formula	unit cell (measured)
Mg(AlH4)2 (P-3m1, powder, 8 K)	a = 5.21 Å, c = 5.84 Å
Pu3Si2 (P4/mbm)	a = 7.483 Å, c = 4.048 Å
Nd6Mg23C (Fm-3m, 298 K)	a = 14.453 Å, 25.16 Å³ per atom
NaAlSi2O6 (C2/c, 96 K)	10.03 Å³ per atom
TmN (Fm-3m)	a = 4.809 Å, 13.90 Å³ per atom
ZnPH9C4N2O5 (P21/c, 100 K)	9.64 Å³ per atom
C17H22O5S (P1, 100 K)	9.11 Å³ per atom
Mn3AgAs3H2O12 (C2/c)	11.84 Å³ per atom
Na6Fe2C4SO16 (Fd-3)	a = 13.962 Å, 11.73 Å³ per atom
CHF (P-1, 293 K)	10.16 Å³ per atom
PdSn4 (Ccce, orthorhombic PtSn4-type, 300 K)	b = 11.451 Å
Fe3C (Pnma)	a = 5.07 Å, b = 6.73 Å, c = 4.517 Å, 9.63 Å³ per atom
Ba0.75Ca0.25ZrO3 (Pm-3m, film, 298.15 K)	a = 4.163 Å
HoZrSb (I4/mmm, powder)	a = 4.201 Å
C10H28N32O8 (P-1, 173 K)	a = 9.275 Å, b = 9.524 Å, c = 9.839 Å
Ag3AsO4 (P-43n)	a = 6.117 Å, 14.31 Å³ per atom